Some typical values of the band gap are 1.32 eV for Co0.6Zn0.4Fe2O4, 3.7 eV for Co(IO3)2, 0 eV for Co2CrAl and 0 eV for Co.